Some typical values of the bandgap are 1.68 eV for TlSbP2Se6, 1.0 eV for LaSbSe2O, 0.17 eV for Bi(SbTe2)3 and 0 eV for Ce4Sb3.